Ag8GeS6 is a semiconductor whose gap is 1.39 eV. LuMo6S8 is a metal, with no gap. CsBiGeS4 is characterized by a gap of 2.28 eV. With a gap of about 2.71 eV, Ag5P(S2Cl)2 is a semiconductor. $E_g$(K2SnAs2S6) = 1.89 eV. The gap in Pb9Sb8S21 amounts to 1.5 eV. BaCu2S2 exhibits a gap of 2.3 eV. It takes about 1.86 eV to lift an electron across the gap of Ba2ThCu2S5. NbMo6S8 is metallic, so its gap is 0 eV. Na2ZnSn2S6 exhibits a gap of about 2.71 eV.